Tl2SnTe5 is a narrow-gap material whose bandgap is approximately 0.25 eV.

CsTl0.84Cl3 ($E_g$ = 2.5 eV) is a semiconductor.

The bandgap is 1.56 eV in TlSbS2, against 0.9 eV in CuTlTe2.

The bandgap of Tl2SnSe3 is approximately 1.3 eV.

Tl0.8In0.8Sn0.2Se2 is a semiconductor. Its bandgap is 1.79 eV.

With a bandgap of 2.19 eV, Tl2In2SeS3 is a semiconductor.

Tl2Au4S3 is a semiconductor with a bandgap of 1.63 eV.

TlMo6O17 is a metal, with no bandgap.

Tl6SI4 has a bandgap of around 2.04 eV.